According to lab measurements, PC2S2N3 (P-1) has a unit cell of 19.72 Å³ per atom. In the laboratory, Sr2CuTe0.2W0.8O6 (I4/m) shows a unit cell of a = 5.431 Å, c = 8.423 Å. In the laboratory, SnPbS2 (Pnma) shows a unit cell of a = 11.41 Å, b = 4.09 Å, c = 4.26 Å. According to lab measurements, NaBrO3 (P213) has a unit cell of a = 6.707 Å, 15.09 Å³ per atom. According to lab measurements, BaPdGe3 (I4mm) has a unit cell of c = 10.365 Å. According to lab measurements, Cs2HgCl4 (Pnma) has a unit cell of a = 9.789 Å, b = 7.541 Å, c = 13.418 Å, 35.38 Å³ per atom. According to lab measurements, Ba2Bi3 (Immm, 293 K) has a unit cell of a = 4.819 Å, b = 7.989 Å, c = 9.982 Å, 38.43 Å³ per atom. In the laboratory, CoSb3 (Im-3, powder, 300 K) shows a unit cell of a = 9.032 Å. In the laboratory, Ne (Fm-3m, 0 K) shows a unit cell of a = 4.464 Å. In the laboratory, HoSF (P63/mmc, powder) shows a unit cell of a = 4.04 Å, c = 16.504 Å. In the laboratory, BaLi2P2O7 (C2/c) shows a unit cell of 12.45 Å³ per atom. According to lab measurements, NbAu2 (P6/mmm) has a unit cell of a = 4.63 Å, c = 2.73 Å, 16.89 Å³ per atom. In the laboratory, B2O3 (P3121) shows a unit cell of a = 4.336 Å, c = 8.34 Å, 9.05 Å³ per atom. In the laboratory, ZnH7C3NO6 (P63, 110 K) shows a unit cell of a = 12.592 Å, c = 8.201 Å, 10.43 Å³ per atom. In the laboratory, ZnC4N6 (Pnma, 123 K) shows a unit cell of a = 7.606 Å, b = 7.584 Å, c = 11.842 Å, 15.53 Å³ per atom. In the laboratory, Mo3NO9 (C2/m) shows a unit cell of 14.00 Å³ per atom. According to lab measurements, MgCo2 (P63/mmc, powder) has a unit cell of a = 4.855 Å, c = 7.941 Å. In the laboratory, MgSiO3 (Pnma, orthorhombic perovskite (Pbnm), (Pbnm setting, 300 K) shows a unit cell of a = 4.778 Å, b = 4.931 Å, c = 6.901 Å. In the laboratory, HoNiSb (F-43m) shows a unit cell of a = 6.262 Å, 20.46 Å³ per atom. According to lab measurements, Ti4.952Si2.88Al0.168 (P63/mcm) has a unit cell of a = 7.46 Å, c = 5.147 Å. According to lab measurements, Fe3BO6 (Pnma) has a unit cell of a = 10.048 Å, b = 8.531 Å, c = 4.466 Å, 9.57 Å³ per atom. According to lab measurements, CdI2 (P3m1) has a unit cell of a = 4.24 Å, c = 47.845 Å, 35.47 Å³ per atom. According to lab measurements, PuBrO (P4/nmm) has a unit cell of a = 4.022 Å, c = 7.571 Å, 20.41 Å³ per atom. In the laboratory, SmMnO3 (Pnma) shows a unit cell of a = 5.862 Å, b = 7.477 Å, c = 5.362 Å, 11.75 Å³ per atom. According to lab measurements, LiGa2Ru (Fm-3m) has a unit cell of a = 6.077 Å, 14.03 Å³ per atom. In the laboratory, Mn2.938Fe0.062O4 (I41/amd, 10 K) shows a unit cell of a = 5.751 Å, c = 9.374 Å. In the laboratory, Ca2FeMoO6 (P21/c, powder, 295 K) shows a unit cell of b = 5.522 Å. According to lab measurements, C39H43Cl6N15O2Pt3 (P21/c, 301 K) has a unit cell of a = 12.588 Å, b = 18.736 Å, c = 20.805 Å. In the laboratory, KOsF6 (R-3, powder) shows a unit cell of a = 7.486 Å. According to lab measurements, LiLa0.95Eu0.05MgWO6 (C2/m) has a unit cell of a = 7.808 Å, b = 7.811 Å, c = 7.886 Å. According to lab measurements, Sc6WO12 (R-3) has a unit cell of a = 9.326 Å, c = 8.826 Å, 11.66 Å³ per atom. In the laboratory, CaGaSi (P6/mmm) shows a unit cell of a = 4.12 Å.